Nb3Sb has no band gap: it is a metal.

The conduction band of Na2Nb4O11 lies around 3.6 eV above its valence band.

NaSn0.5Fe0.5S2 and NaBiMo1.5W0.5O8 have band gaps of 1.5 and 3.13 eV, respectively.

How wide is the band gap in Na2Ga2SiS6? It's 3.93 eV.

It takes around 1.8 eV to lift an electron across the band gap of Na2CuSbS3.